Rb₂PdC₂
Band gap: 2.77 eV

RbGeCl₃
Band gap: 3.9 eV

Rb₂SnBr₃Cl₃
Band gap: 3.14 eV

Rb₃Sb₂Br₉
Band gap: 2.48 eV

RbH₃(SeO₃)₂
Band gap: 4.84 eV

Rb₄GeP₄Se₁₂
Band gap: 2.0 eV